Laboratory data

Mo3Al2C (P4332, beta-Mn type cubic, 298 K) by measurement -> unit cell a = 6.868 Å
CaSO4 (Cmcm) by measurement -> unit cell a = 6.992 Å, b = 6.24 Å, c = 6.999 Å, 12.72 Å³ per atom
Na2.9375PS3.9375Cl0.0625 (P-421c, doped, tetragonal) by measurement -> unit cell c = 7.092 Å
BaTeMo2O9 (P21, 293 K) by measurement -> unit cell 14.02 Å³ per atom
NdCuS2 (P21/c) by measurement -> unit cell 19.83 Å³ per atom
Ba2WO3F4 (Cc, powder) by measurement -> unit cell a = 11.51 Å, b = 9.38 Å, c = 7.19 Å
H7C5I3N2 (P-1, 100 K) by measurement -> unit cell 15.87 Å³ per atom
Ba3Ta2Cd0.913Ni0.087O9 (P-3m1) by measurement -> unit cell a = 5.858 Å, c = 7.225 Å
KEuPSe4 (P21/m) by measurement -> unit cell a = 6.847 Å, b = 6.952 Å, c = 9.044 Å
Ge0.86Fe0.14Te (R3m, film, 295 K) by measurement -> unit cell c = 10.562 Å
LiZnPO4 (R3, 293 K) by measurement -> unit cell a = 13.628 Å, c = 9.096 Å, 11.61 Å³ per atom
EuZn2Sb2 (P-3m1, powder) by measurement -> unit cell c = 7.609 Å
ThH18S2O17 (P21/m, 298 K) by measurement -> unit cell 9.27 Å³ per atom
Fe2PH7C5NO9 (P21/c, 293 K) by measurement -> unit cell 10.44 Å³ per atom
Ba3BiN (P63/mmc, powder) by measurement -> unit cell a = 7.613 Å, c = 6.681 Å
Sr2Hf0.94Ti1.06O6 (Pm-3m, 13.9 nm) by measurement -> unit cell a = 3.989 Å
K3HgN5O11 (Pnma) by measurement -> unit cell a = 12.12 Å, b = 10.58 Å, c = 9.28 Å, 14.87 Å³ per atom
Ba2CaSi4B2O14 (I-42m) by measurement -> unit cell a = 10.951 Å, c = 10.304 Å, 13.43 Å³ per atom
Os(SeBr6)2 (C2/m, powder) by measurement -> unit cell a = 14.046 Å, b = 11.054 Å, c = 6.503 Å
Ta2C0.985 (P-3m1) by measurement -> unit cell a = 3.102 Å, c = 4.94 Å
H4C3N4 (P-1, 295 K) by measurement -> unit cell 9.85 Å³ per atom
C3H9B5O (P-1, 293 K) by measurement -> unit cell 9.27 Å³ per atom
NaNO3 (R-3c) by measurement -> unit cell a = 5.066 Å, c = 16.577 Å, 12.28 Å³ per atom
Y2TiAl3 (R-3m, powder, 295 K) by measurement -> unit cell a = 5.683 Å